E_g(HfS1.36Se0.64) = 1.66 eV. ZnIn₂S₄ (hexagonal) (E_g = 2.29 eV) is a semiconductor. Another example is titanium trisulfide, with a forbidden gap of approximately 1.07 eV. LiGaSiS₄ possesses a forbidden gap of approximately 4.11 eV.